Table 3. Band gap of some solids
Material	Eg (eV)
Cd0.95Be0.05Te	1.64
SnTe(PbSe)4	0.14